TbCrO3
Bandgap: 3.27 eV

SrTb2S4
Bandgap: 2.88 eV

Ba2TbBiO6
Bandgap: 0.92 eV

Cu3TbS3
Bandgap: 1.62 eV

KTbSe4
Bandgap: 1.65 eV

Tb
Bandgap: 0 eV